Going from Ba₃FeS₄Cl to BaGa₄Se₇, the forbidden gap rises from 1.65 eV to 2.64 eV.

Take the forbidden gap of BaFe1.79Se3 to be 0.3 eV.

Ba2As1.25Sb0.75S5's forbidden gap is about 1.82 eV.